| Material | Energy gap (eV) |
|---|---|
| CdSc₂S₄ | 2.3 |
| SnS0.3Se0.7 | 0.91 |
| Cu₂CdSnS₄ | 1.38 |
| OsSbS | 1.2 |